- Ag (Fm-3m, 298 K): transverse speed of sound (measured) 1.677 km/s
- MgAl2O4 (Fd-3m): transverse speed of sound (measured) 5.62 km/s
- NaCl (Fm-3m): transverse speed of sound (measured) 2.61 km/s
- RbI (Fm-3m, at 298 K): transverse speed of sound (measured) 1.2 km/s
- KCdSb (P4/nmm, ceramic, tetragonal, 300 K): transverse speed of sound (measured) 1.565 km/s
- In4Se3 (Pnnm, polycrystal): transverse speed of sound (measured) 1.81 km/s
- Ru (P63/mmc, 295 K): transverse speed of sound (measured) 3.93 km/s
- Ti3GeC2 (P63/mmc, at room temperature, by ultrasonic pulse echo, on a polycrystal): transverse speed of sound (measured) 5.06 km/s
- Ti0.73Nb0.27 (Im-3m, beta (bcc)): transverse speed of sound (measured) 2.349 km/s
- Bi2Te3 (R-3m, polycrystal, 300 K): transverse speed of sound (measured) 1.55 km/s
- AgBiSe2 (Fm-3m): transverse speed of sound (measured) 1.459 km/s